Values from experiment

LaGaO3 (R-3c): GaO6 octahedral tilt angle about each pseudocubic axis (Glazer a-a-a- angle, not the rotation about the threefold axis) of R-3c LaGaO3 at a hydrostatic pressure of 2.356 GPa; absolute value, just above the transition from Pbnm | lab-measured | value 6.56 degree
SnTe (Fm-3m): Decrease of the primitive cell's rhombohedral angle from the cubic 60 degrees when rocksalt SnTe changes to R3m, in the low-temperature limit (positive means a smaller angle, 59.878 degrees) | lab-measured | value 0.122 degree